Table 7. Forbidden gap of some solids
Material	Eg (eV)
SrSiN2	4.2
Y2Ta2O5N2	2.2
Ba3N	0
Li0.1Zn0.9Ge1.1Ga0.9N3	3.1